Values from experiment

compound & method & Grüneisen parameter \\
\hline
Zn (P63/mmc, 295 K) & experiment & 2 \\
Li (Im-3m, 295 K) & experiment & 0.95 \\
LiF (Fm-3m, 295 K) & experiment & 1.5 \\
NaCl (Fm-3m, 295 K) & experiment & 1.56 \\
MgAl2O4 (Fd-3m, 300 K) & experiment & 1.17 \\
Ti (P63/mmc, 295 K) & experiment & 1.15 \\
NaBr (Fm-3m, 298.15 K) & experiment & 1.56 \\
CsBr (Pm-3m, 298.15 K) & experiment & 1.93 \\
Cs (Im-3m, 295 K) & experiment & 1.14 \\
Al (Fm-3m, 295 K) & experiment & 2.2 \\
La3S4 (I-43d, 295 K) & experiment & 1.32 \\
BAs (F-43m, 300 K) & experiment & 0.84 \\
As (R-3m, 283 K) & experiment & 1.5 \\